Band gap
- Cu3AsS4: 1.24 eV
- Cu6Ge6O24H12: 3.76 eV
- Sr0.95Ti0.995Cu0.005O3: 3.3 eV
- Ti0.99Cu0.01O2: 3.08 eV
- CuGa0.95In0.05S2: 2.41 eV
- copper(I) ferrite (CuFeO2): 1.5 eV